CrBr₃ is a semiconductor. Its band gap is around 1.48 eV. What is the band gap of Cs2SnBr4.25Cl1.75? It is 3.33 eV. Take the band gap of H₄Pb₃C₄Br₄O₄ to be 3.71 eV. Consider CsPbBr1.5Cl1.5, which has a band gap of around 2.72 eV.